The bandgap of Nb2CS2 is 0 eV, as it is metallic. Hg3S2Cl2 has a bandgap of 2.56 eV. $E_g$(Lu2SO2) = 4.48 eV. For AgBi3S5, the bandgap is approximately 0.6 eV.